CuSe2Cl exhibits a band gap of 1.45 eV. Consider Cu0.75Ag0.2InTe2, which has a band gap of approximately 0.93 eV. Cu2NiSnSe4 is a semiconductor. Its band gap is 1.1 eV. The conduction band of CuInSe2 lies approximately 1.02 eV above its valence band.